As0.72P0.28 is a narrow-gap material whose forbidden gap is 0.17 eV. PrFe4As12 is a metallic conductor, and has no forbidden gap.